Table 9. Band gap of some solids
Material	Eg (eV)
YbMnO3	1.35
Cs4MnSb2Cl12	2.98